Li2PdO3's band gap is around 2.29 eV.

For Au2Pb, the band gap is zero.

Pb3Th has no band gap: it is a metal.

Pb has no band gap: it is a metal.

The accepted value for the band gap of CsPb2Br5 is around 3.4 eV.

What is the band gap of Pb2WO5 (C2/m)? It is 3.9 eV.

V2PbO6 has a band gap of approximately 2.6 eV.

Pb3.0SBr2.6I1.5 exhibits a band gap of approximately 2.33 eV.

Going from Pb2GeSe4 to RbPb2Cl5, the band gap rises from 1.42 eV to 4.83 eV.